When NbGe2 (P6222) is measured, the unit cell is a = 4.965 Å, c = 6.783 Å.

When Bi2BrClO2 (P4/nmm) is measured, the unit cell is a = 3.904 Å.

When C10H8I4N2Pd (P21/c, 150 K) is measured, the unit cell is a = 7.905 Å, b = 12.629 Å, c = 8.764 Å.

Researchers measured AsS (P21/c, 293 K) and found that its unit cell is 24.94 Å³ per atom.

Researchers measured Rb2SnCl6 (Fm-3m) and found that its unit cell is a = 10.1 Å, 28.62 Å³ per atom.

When LiInSiO4 (Pnma, 293 K) is measured, the unit cell is a = 10.504 Å, b = 6.063 Å, c = 4.845 Å, 11.02 Å³ per atom.

Researchers measured C6H11O5N (P1, 150 K) and found that its unit cell is 8.15 Å³ per atom.

When C8H10CdO12 (P-1, 291 K) is measured, the unit cell is 9.99 Å³ per atom.